Laboratory data

[lab-measured] Sr3NiIrO6 (R-3c, from 5 to 150 K, by magnetometry, on a single crystal): direction of the moments = along c
[lab-measured] CuCrO2 (R-3m, of the Cr moments, rotating as a proper screw, at 5 K, by neutron diffraction, on a single crystal, for Cr): direction of the moments = in the (110) plane